C8Cs is a metallic conductor, and has no band gap. C30H38N2O2S2 is a semiconductor with a band gap of around 2.52 eV. CF0.5 has a 2.2 eV band gap. What is the band gap of LuB2C2? It has none, as it is a metal. Rb2PdC2's band gap is 2.77 eV. The band gap in C4H4N6O5 amounts to around 2.45 eV.